Laboratory data

CdS (P63mc, film): Approximate Mn fraction x at which the band gap of sputtered wurtzite Cd1-xMnxS films is lowest: the gap first falls as Mn replaces Cd, then rises with x beyond this minimum by measurement -> value 0.065 Mn fraction x